Cu₂MnGeS₄ ($E_g$ = 2.21 eV) is a semiconductor.

Ba₃Sc₂Cu₂S₂O₅ ($E_g$ = 3.27 eV) is a wide-gap material.

CaCuO₂ has a gap of 1.5 eV.

Cu₂OSeO₃ possesses a gap of around 2.5 eV.